| Compound | Band gap (eV) |
|---|---|
| Ca₂InN | 0 |
| Cd0.5Ca0.5O | 2.83 |
| dicalcium cuprate (Ca₂CuO₃) | 1.7 |
| calcium indium sulfide (CaIn₂S₄) | 1.98 |